Values from experiment

Experiment gives K2IrCl6 (Fm-3m, powder, 0.3 K) a unit cell of a = 9.66 Å.
Experiments find that Cr2CdO4 (Fd-3m) has a unit cell of a = 8.6 Å, 11.3 Å³ per atom.
Experiment gives C28H14F2N4O2S2 (P-1, 298 K) a unit cell of a = 7.78 Å, b = 11.7 Å, c = 7.12 Å.
Experiment gives Ca21Mn4Bi18 (C2/c, 120 K) a unit cell of 30.3 Å³ per atom.